PbSnF₄ (Eg = 3.5 eV) is a wide-gap material.

It takes about 3.4 eV to lift an electron across the energy gap of CsPb₂Br₅.

Pb₃Nb₂O₈ is characterized by an energy gap of 2.72 eV.

For PbSbO₂I, Eg = 2.48 eV.